Reported measurements

Experiment gives Hg3TeO6 (Ia-3) a unit cell of a = 13.381 Å, 14.97 Å³ per atom.
Experiments find that Ba2V3O9 (P21) has a unit cell of a = 8.117 Å, b = 5.97 Å, c = 9.29 Å.
Experiments find that GdFeO3 (Pnma, powder) has a unit cell of a = 5.596 Å, b = 7.656 Å, c = 5.335 Å.
Experiments find that MnH6C4O5 (Pna21, 293 K) has a unit cell of a = 8.206 Å, b = 8.206 Å, c = 9.382 Å, 9.87 Å³ per atom.